Values from experiment

formula, source, value [K]
"Ta7Fe6 (R-3m, powder): Néel temperature (approximate) of the Ta-Fe mu phase; the order is antiferromagnetic, reported as ferromagnetic Fe kagome planes stacked antiferromagnetically along the rhombohedral [111] axis", measured, 320